Reported measurements

compound, source, unit cell
"AgPdF6 (P-1, powder)", experimental, "a = 5.023 Å, b = 5.085 Å, c = 9.976 Å"
NbP2S8 (Cmce), experimental, "a = 20.175 Å, b = 11.569 Å, c = 9.656 Å, 25.61 Å³ per atom"
CsDyS2 (P63/mmc), experimental, c = 15.98 Å
Ti2O3 (R-3c), experimental, "a = 5.126 Å, c = 13.878 Å, 10.53 Å³ per atom"
BaPtSn3 (I4mm), experimental, c = 11.07 Å
Cd5P3ClO12 (P63/m), experimental, "a = 9.625 Å, c = 6.504 Å, 12.42 Å³ per atom"
"Rb2SiF6 (Fm-3m, powder, 293 K)", experimental, a = 8.446 Å
C4H12CdI2N4O4 (Fdd2), experimental, "a = 12.889 Å, b = 26.361 Å, c = 8.27 Å"
"MgNi3C0.96 (Pm-3m, 295 K)", experimental, a = 3.812 Å
Fe0.5Co0.5B (Pnma), experimental, "a = 5.398 Å, b = 2.981 Å, c = 4.012 Å"
GeTe0.25Se0.75 (R3m), experimental, "a = 4.017 Å, c = 10.429 Å"
"C7H7BrN2S (P-1, 100 K)", experimental, 11.90 Å³ per atom
"BiH12C5NCl4O (C2/c, 298 K)", experimental, 12.88 Å³ per atom
Mn2O7 (P21/c), experimental, 14.65 Å³ per atom
Sr1.5La0.5CrWO6 (Fm-3m), experimental, a = 7.804 Å
BaMg2Pd (Cmcm), experimental, "a = 4.446 Å, b = 11.747 Å, c = 8.276 Å"
Co1.48MnGa1.52 (Fm-3m), experimental, a = 5.823 Å
Li5ReO6 (P3112), experimental, "a = 5.034 Å, c = 14.141 Å, 8.62 Å³ per atom"
Tb0.98PdIn2.02 (I4mm), experimental, "a = 13.685 Å, c = 9.128 Å"
"C18H15NO2 (P21, 193 K)", experimental, "a = 10.494 Å, b = 6.123 Å, c = 10.705 Å"
"CaZnH12C6O12 (C2/c, 292 K)", experimental, 9.42 Å³ per atom
U2Ni21B6 (Fm-3m), experimental, a = 10.67 Å
"C5H4ON4 (P21/c, 292 K)", experimental, 10.12 Å³ per atom
"PH3O4 (P212121, 295 K)", experimental, "a = 4.546 Å, b = 8.31 Å, c = 14.063 Å, 8.30 Å³ per atom"
"HCCl3 (Pnma, 120 K)", experimental, "a = 7.442 Å, b = 9.458 Å, c = 5.803 Å, 20.42 Å³ per atom"
"C4H3Br2 (P-1, 297 K)", experimental, 15.02 Å³ per atom
"MoTe2 (P63/mmc, 2H)", experimental, "a = 3.521 Å, c = 13.966 Å"
SrSn2As2 (R3m), experimental, "a = 4.204 Å, c = 26.728 Å, 27.27 Å³ per atom"
"Pb3O4 (Pbam, 240 K)", experimental, "a = 8.807 Å, b = 8.819 Å, c = 6.564 Å, 18.21 Å³ per atom"
"GdMnO3 (Pnma, orthorhombic perovskite, Pnma setting)", experimental, b = 7.431 Å
"Rb6Ta4S25 (C2/c, 200 K)", experimental, "a = 36.943 Å, b = 8.103 Å, c = 12.642 Å"
YbS (Fm-3m), experimental, "a = 5.677 Å, 22.87 Å³ per atom"